Experimental results

## SrCuP (P63/mmc, Hall, 300 K)
Measured results
hole mobility: 30 cm²/(V s)

## HgTe (F-43m, 295 K)
Measured results
hole mobility: 100 cm²/(V s)

## GeTe (R3m, polycrystal, 5.3e+20 carriers per cm³, Hall, 295 K)
Measured results
hole mobility: 66 cm²/(V s)

## CuBiSeO (P4/nmm, polycrystal, 1.1e+18 carriers per cm³, Hall, 295 K)
Measured results
hole mobility: 22 cm²/(V s)

## CaCuP (P63/mmc, polycrystal, Hall, 300 K)
Measured results
hole mobility: 100 cm²/(V s)

## ReSTe (F-43m, polycrystal, 1.8e+18 carriers per cm³, Hall, 300 K)
Measured results
hole mobility: 83 cm²/(V s)

## PbI2 (P-3m1, drift, 295 K)
Measured results
hole mobility: 5.5 cm²/(V s)

## CsPbBr3 (Pnma, drift, 295 K)
Measured results
hole mobility: 56 cm²/(V s)